Bi2Ir
Band gap: 0 eV

CaBi4Ti4O15
Band gap: 3.36 eV

CeV2BiO8
Band gap: 1.69 eV

Bi2Pd
Band gap: 0 eV